Experimental results

## CO2 (Pa-3, film, at 1000 nm)
Measured results
refractive index: 1.41

## CaFe(SiO3)2 (C2/c, powder)
Measured results
refractive index: 1.733

## BaF2 (Fm-3m, powder, at 589 nm)
Measured results
refractive index: 1.472

## SnO2 (P42/mnm, at 589 nm, in the basal plane)
Measured results
refractive index: 2.001

## AgCl (Fm-3m, at 589.3 nm)
Measured results
refractive index: 2.0622

## NH5CO3 (Pccn, powder, at 589 nm, middle principal value)
Measured results
refractive index: 1.535

## Tl2CoS2O14H12 (P21/c, powder, at 589 nm, middle principal value)
Measured results
refractive index: 1.613

## MgSO9H12 (R3, powder, at 589 nm, along c)
Measured results
refractive index: 1.46

## FeH2SO5 (C2/c, at 589 nm, middle principal value)
Measured results
refractive index: 1.623

## CO2 (Pa-3, film, at 589 nm)
Measured results
refractive index: 1.43

## ZnS (F-43m, at 589 nm)
Measured results
refractive index: 2.37

## TeO2 (Pbca, at 671 nm, least principal value)
Measured results
refractive index: 2

## KGd(WO4)2 (C2/c, at 1060 nm, greatest principal value)
Measured results
refractive index: 2.05

## BHO2 (P21/c, at 589 nm, greatest principal value)
Measured results
refractive index: 1.588

## NiSO4 (Cmcm, powder, at 589 nm, least principal value)
Measured results
refractive index: 1.695

## Sr0.68Ca0.32SiO3 (C2/c, at 656 nm, least principal value)
Measured results
refractive index: 1.599

## Na0.996Ca0.003Mn1.029Fe0.005Al0.007Ti0.003Mg0.001Si1.965O6 (C2/c, at 589 nm, middle principal value)
Measured results
refractive index: 1.795

## Sb2O3 (Pccn, along b)
Measured results
refractive index: 2.35

## K0.9Na0.94Mg1.97Fe0.09Mn0.01Ti0.01Si3.98Al0.02O10F2 (C2/m, at 589 nm, middle principal value)
Measured results
refractive index: 1.553

## Hg2Cl2 (I4/mmm, at 632.8 nm, in the basal plane)
Measured results
refractive index: 1.96

## SrSiO3 (C2/c, at 656 nm, greatest principal value)
Measured results
refractive index: 1.634

## LiNiPO4 (Pnma, at 632.8 nm, middle principal value)
Measured results
refractive index: 1.709

## PbO (P4/nmm, at 671 nm, along c)
Measured results
refractive index: 2.535

## LiAlSi2O6 (C2/c, at 589 nm, greatest principal value)
Measured results
refractive index: 1.677

## TeO2 (P41212, for light of 1,060 nm polarised along c)
Measured results
refractive index: 2.348

## Cs2PtF6 (P-3m1, powder, at 589 nm, along c)
Measured results
refractive index: 1.542

## Al0.998Fe0.002HO2 (Cmcm, at 589 nm, least principal value)
Measured results
refractive index: 1.648

## MgO2H2 (P-3m1, at 589 nm, in the basal plane)
Measured results
refractive index: 1.559

## BaGa4Se7 (Pc, at 1045 nm, middle principal value)
Measured results
refractive index: 2.5047

## ZnSO11H14 (P212121, powder, at 589 nm, least principal value)
Measured results
refractive index: 1.458

## Zn0.97Mg0.014Fe0.01Ca0.006CO3 (R-3c, at 671 nm, in the basal plane)
Measured results
refractive index: 1.8423

## MgF2 (P42/mnm, at 546 nm, in the basal plane, 293 K)
Measured results
refractive index: 1.3786